| Compound | Bandgap (eV) |
|---|---|
| Ca₂CdTeO₆ | 3.9 |
| Pr₂TeO₂ | 2.6 |
| indium(II) telluride (InTe) | 0.22 |
| Cs₂ZnGe₃Te₈ | 1.07 |
| CdGa₄Sb₄Te | 0.8 |
| copper indium telluride | 0.95 |
| niobium tetratelluride | 0 |
| tetraindium tritelluride (In₄Te₃) | 0.48 |
| CuTe₂I | 1.2 |
| Sr2Ni0.6Zn0.4TeO6 | 3.8 |